Scandium orthoniobate ($E_g$ = 4.8 eV) is a wide-gap material.

Lu2O2Bi is metallic, so its band gap is 0 eV.